Cd0.245Hg0.755Te is known to have a band gap of about 0.14 eV.

Rh₂Te is metallic, so its band gap is 0 eV.